Some typical values of the gap are 5.68 eV for magnesium metagermanate (MgGeO3) and 0.84 eV for Ca6SiGeO2.